{"formula": "NaMgF3 (Pnma, powder, 291 K)", "source": "lab-measured", "unit cell": "c = 5.363 Å"}